EuC4O4 has a wider band gap (2.64 eV) than EuErCuSe3 (1.79 eV).

Lu2EuSe4 is characterized by a band gap of 1.7 eV.

For EuZrS3, E_g = 1.09 eV.

The valence and conduction bands of EuNbO4 are separated by 4.73 eV.

What is the band gap of EuGa2Te4? It is approximately 1.1 eV.